Table 1. Band gap of some solids
Material	Eg (eV)
magnesium dititanate (MgTi₂O₅)	3.6
potassium tetratitanate (K₂Ti₄O₉)	3.54
barium tetratitanate (BaTi₄O₉)	3.7
Ti₄Co₂O	0